Experimental results

composition	value (experimental) [GPa/GPa]
WC (P-6m2, polycrystal): Pressure derivative of the isotropic shear modulus, dG/dP at zero pressure, from a finite-strain fit to ultrasonic data up to 14 GPa (positive: stiffens under compression)	1.5
SnO2 (P42/mnm): Hydrostatic pressure derivative of the elastic constant C12, dC12/dP at zero pressure, from data up to 14.6 GPa (positive: stiffens under compression)	4.2
NaF (Fm-3m, 295 K): Hydrostatic pressure derivative of the elastic constant c44, dc44/dP, of rock-salt NaF at room temperature near zero pressure (positive: stiffens under compression)	0.205
NaF (Fm-3m, powder, 295 K): First pressure derivative of the isothermal bulk modulus, dK/dP, of rock-salt NaF at zero pressure and 295 K (positive: stiffens under compression), from a fourth-order Birch-Murnaghan fit to data over 0-25 GPa	5.72